The gap is 1.9 eV for LaTaO2N, 0.78 eV for TlTaS3, 3.22 eV for CoTa2O6 and 0 eV for BTa2.